The band gap is 0 eV for Ti3S, 0.97 eV for SnSe0.67S0.3I0.03, 2.22 eV for ThSO and 2.23 eV for NaAsS2.